NiSc2 is metallic, so its energy gap is 0 eV. Sr3Sc2Cu2S2O5 is a wide-gap material whose energy gap is 3.14 eV. Sc2O3 possesses an energy gap of about 6.0 eV. The valence and conduction bands of Sc(IO3)3 are separated by 4.52 eV.